CsCdTbSe3
Band gap: 2.67 eV

CsYSiS4
Band gap: 3.8 eV

Cs2HgSe2
Band gap: 2.9 eV

CsSnBr2Cl
Band gap: 2.1 eV